- Sn (Fd-3m, film): Ge fraction x above which epitaxial diamond-cubic Sn(1-x)Ge(x) films on InSb(001) partly separate into coherent alpha-Sn and alpha-GeSn; 120 nm films with less Ge have excellent crystallinity. This is a metastable, substrate-stabilised limit, not the equilibrium solubility: value (experimental) 0.1 Ge atomic fraction